How wide is the energy gap in Cu2BaSnSe4? It's 1.72 eV.

Cu2I2Se6 has an energy gap of 1.95 eV.

How wide is the energy gap in Sr2Cu(ClO)2? It's about 2.0 eV.

Consider CuSnCrS4, which has an energy gap of around 0.9 eV.